MgZnY0.04Fe3.96O8 (Fd-3m) by measurement -> unit cell a = 8.44 Å
TaP2 (C2/m) by measurement -> unit cell a = 8.87 Å, b = 3.27 Å, c = 7.5 Å
Gd4NiMg (F-43m) by measurement -> unit cell a = 13.76 Å
C13H11ClN (P21, 153 K) by measurement -> unit cell 11.6 Å³ per atom
CuFe2S3 (F-43m, ceramic, cubic disordered zinc-blende type) by measurement -> unit cell a = 5.3 Å
CsOsF6 (R-3, powder) by measurement -> unit cell c = 8.12 Å
NaFeAs (P4/nmm, 298 K) by measurement -> unit cell a = 3.95 Å, c = 7.05 Å
Be2Fe (P63/mmc, 300 K) by measurement -> unit cell a = 4.22 Å, c = 6.86 Å
Ga1.8Fe0.2O3 (C2/m) by measurement -> unit cell a = 12.26 Å, b = 3.05 Å, c = 5.82 Å
C22H2F10O2S3 (P-1, 150 K) by measurement -> unit cell 12.9 Å³ per atom
Fe2CrAl (Fm-3m, powder, 295 K) by measurement -> unit cell a = 5.79 Å
YbNiGe2 (Immm, 293 K) by measurement -> unit cell a = 4.09 Å, b = 8.43 Å, c = 15.75 Å, 17.0 Å³ per atom
Ba2Tl7Au (Pnma) by measurement -> unit cell a = 21.92 Å, b = 5.19 Å, c = 10.45 Å, 29.7 Å³ per atom
CaB3H7O9 (P-1) by measurement -> unit cell 8.7 Å³ per atom
LaNiO3 (R-3c, powder) by measurement -> unit cell a = 5.46 Å, c = 13.19 Å
C10H26O6P2Sn (P-1, 150 K) by measurement -> unit cell 9.5 Å³ per atom
Cs4SiSe4 (P-43n, 293 K) by measurement -> unit cell a = 14.15 Å, 39.3 Å³ per atom
GdB3O6 (C2/c) by measurement -> unit cell 9.8 Å³ per atom
LaZn11 (I41/amd, 295 K) by measurement -> unit cell a = 10.69 Å, c = 6.89 Å
Er3.72CoMg1.28 (F-43m) by measurement -> unit cell a = 13.43 Å
YFeNiSi2 (I4/mmm) by measurement -> unit cell a = 3.93 Å, c = 9.76 Å
Ba2ZnSb2 (Ibam, 200 K) by measurement -> unit cell a = 7.19 Å, b = 14.13 Å, c = 6.96 Å, 35.4 Å³ per atom
MgNiGe (Pnma, orthorhombic TiNiSi type, Pnma setting, 300 K) by measurement -> unit cell a = 6.47 Å, b = 4.07 Å, c = 6.94 Å
C22H14 (P-1, 300 K) by measurement -> unit cell a = 6.27 Å, b = 7.78 Å, c = 14.53 Å
In0.94Hg0.06 (I4/mmm, 78 K) by measurement -> unit cell c = 4.83 Å
EuCd2As2 (P-3m1, powder, trigonal layered) by measurement -> unit cell a = 4.44 Å, c = 7.33 Å
CaH12C4O10 (P-1, 293 K) by measurement -> unit cell 8.9 Å³ per atom
La3FeGaSe7 (P63, powder) by measurement -> unit cell a = 10.5 Å
VPb2O2F5 (P-1, 100 K) by measurement -> unit cell 14.4 Å³ per atom
RbYTe2 (P63/mmc) by measurement -> unit cell a = 4.43 Å, c = 17.29 Å
Co9S8 (Fm-3m) by measurement -> unit cell a = 9.93 Å, 14.4 Å³ per atom
Ba6Ho2Ti4O17 (P63/mmc, powder, 12-layer hexagonal perovskite, 300 K) by measurement -> unit cell a = 5.94 Å